Ti2SiC (P63/mmc, powder) | experimental | unit cell a = 3.047 Å, c = 12.804 Å
Al9Ir2 (P21/c) | experimental | unit cell b = 6.432 Å
C8H10N2O6 (P1, 293 K) | experimental | unit cell a = 4.918 Å, b = 5.49 Å, c = 9.532 Å
Mn1.8Fe1.2Sn (P63/mmc) | experimental | unit cell a = 5.557 Å, c = 4.439 Å
C3H2N3 (P21/c, 100 K) | experimental | unit cell 11.14 Å³ per atom
CaSb4H6S2O16 (C2/c) | experimental | unit cell 12.06 Å³ per atom
LaPt2 (Fd-3m) | experimental | unit cell a = 7.78 Å
BaSiPt (P213, 293 K) | experimental | unit cell a = 6.624 Å